Li2GeO3
Band gap: 6.0 eV

GaCuO2 (Pna21)
Band gap: 1.47 eV

Cs2O
Band gap: 2.0 eV

CoCr2O4
Band gap: 2.5 eV